K3Sb (α) exhibits a band gap of around 1.1 eV.

SbSn is metallic, so its band gap is 0 eV.

How wide is the band gap in ErPdSb? It's 0.28 eV.

The band gap is 2.52 eV in SbI3(S8)3, against 1.0 eV in K2CsSb.

Sr3SbN is characterized by a band gap of approximately 1.15 eV.

InSb2S4Cl is known to have a band gap of 1.8 eV.

Sr2Sb2Se3O2's band gap is 1.72 eV.

The band gap of Ce4Sb3 is 0 eV, as it is metallic.

Pb7Sb8S19 is a semiconductor whose band gap is 1.4 eV.